By experiment, one obtains for NdTiGe (P4/nmm, powder) a unit cell of a = 4.114 Å, c = 7.857 Å. Measurements on EuVO4 (I41/amd, powder, tetragonal zircon-type, 300 K) yield a unit cell of a = 7.236 Å, c = 6.365 Å. Measurements on LiCoPO4 (Pnma, 298 K) yield a unit cell of a = 10.193 Å, b = 5.919 Å, c = 4.696 Å, 10.12 Å³ per atom. Measurements on KInSe2 (C2/c) yield a unit cell of 31.17 Å³ per atom. Measurements on NdH6C6SNO8 (P21/c, 293 K) yield a unit cell of 10.76 Å³ per atom. Measurements on GdAgGe (P-62m, hexagonal ZrNiAl-type, 300 K) yield a unit cell of a = 7.17 Å, c = 4.241 Å. Measurements on Bi2PbS4 (Pnma) yield a unit cell of a = 11.79 Å, b = 4.1 Å, c = 14.59 Å, 25.19 Å³ per atom. Measurements on RbBe4B3O9 (Pnma, 295 K) yield a unit cell of a = 8.496 Å, b = 13.274 Å, c = 6.292 Å, 10.44 Å³ per atom. By experiment, one obtains for Nd7VSe8O4 (Pbam) a unit cell of a = 14.342 Å, b = 15.553 Å, c = 3.995 Å, 22.28 Å³ per atom. By experiment, one obtains for NaNiF3 (Pnma, 293 K) a unit cell of a = 5.53 Å, b = 7.695 Å, c = 5.366 Å, 11.42 Å³ per atom. By experiment, one obtains for C3H7O2N (P212121, 150 K) a unit cell of a = 5.79 Å, b = 5.96 Å, c = 12.283 Å, 8.15 Å³ per atom. By experiment, one obtains for In2Te3 (F-43m) a unit cell of a = 18.5 Å, 35.18 Å³ per atom. Measurements on Ta3O7F (Cmmm, powder, orthorhombic Ta3O7F, Cmmm setting) yield a unit cell of c = 3.91 Å. By experiment, one obtains for LaFeAsO (P4/nmm, powder, tetragonal ZrCuSiAs type, 300 K) a unit cell of a = 4.035 Å, c = 8.744 Å. By experiment, one obtains for CoTa2O6 (P42/mnm, powder) a unit cell of a = 4.736 Å, c = 9.171 Å. By experiment, one obtains for RbSb4F13 (I4/m) a unit cell of a = 9.635 Å, c = 6.563 Å, 16.92 Å³ per atom.